KB₃P₂S₁₀ is a wide-gap material whose energy gap is approximately 3.49 eV. For GdSF, Eg = 2.53 eV. GeV₄S₈ (F-43m) is characterized by an energy gap of 0.3 eV. The accepted value for the energy gap of InSb₂S₄Cl is 1.8 eV. How wide is the energy gap in Cu₂S (chalcocite)? It's approximately 1.2 eV. The valence and conduction bands of LaS0.108Se0.892F are separated by 2.23 eV. The conduction band of La₃Ge₂S₈I lies 3.1 eV above its valence band. Consider P₂Pd₃S₈, which has an energy gap of 2.12 eV. RbCuZrS₃ has an energy gap of approximately 1.44 eV. Li₄P₂S₆ possesses an energy gap of 3.74 eV.